The forbidden gap is 1.79 eV for BiOI, 2.9 eV for Sn3O4, 2.05 eV for Bi2CrO6, 0 eV for LaFePO, 3.94 eV for Ga(IO3)3, 7.5 eV for YAl3(BO3)4, 3.73 eV for AlSnBO4, 1.55 eV for CaMnO3, 0.65 eV for Pu2TeO2 and 4.0 eV for Ta2O5.